Cs₂MgSn₃Se₈
Band gap: 1.92 eV

Cs(SbS₂)₂
Band gap: 2.05 eV

CsPbBr0.3Cl2.7
Band gap: 2.86 eV

CsCdAuS₂
Band gap: 3.06 eV

Cs₃Bi₂Br₉
Band gap: 2.54 eV

CsHf0.5W1.5O6
Band gap: 3.5 eV

CsCl
Band gap: 8.3 eV

CsHfCuSe₃
Band gap: 1.2 eV

CsCuBr₃
Band gap: 1.8 eV

CsSnCl1.5Br1.5
Band gap: 2.26 eV